Measured properties

composition, source, value [GPa/GPa]
"Hf (P63/mmc, 295 K): Pressure derivative of the adiabatic bulk modulus of hcp Hf, dKs/dP at zero pressure and room temperature, from a finite-strain fit to sound velocities up to 10.4 GPa (positive: stiffens under compression)", measured, 3.7
"Mg2SiO4 (Pnma): Zero-pressure slope with hydrostatic pressure of forsterite's elastic constant coupling the 4.76 A and 10.20 A axes (c12 in Pbnm, c13 in Pnma); positive means it rises", measured, 3.59
"TiB2 (P6/mmm, polycrystal, 295 K): Pressure derivative dK/dP of the isothermal bulk modulus at zero pressure, from a third-order finite-strain fit of cell volume up to 65.9 GPa with K0 = 232.9 GPa (positive: stiffens on compression; uncertainty 0.23)", measured, 3.86